The valence and conduction bands of Sr3Ti2O5F4 are separated by 3.51 eV. Zinc metatitanate (ZnTiO3) and KTiAsO5 have band gaps of 3.1 and 3.29 eV, respectively. Magnesium dititanate (MgTi2O5) is a wide-gap material. Its band gap is about 3.6 eV. Tetratitanium heptaoxide has a 0.25 eV band gap. For Ba0.6Sr0.4TiO3, E_g = 3.1 eV.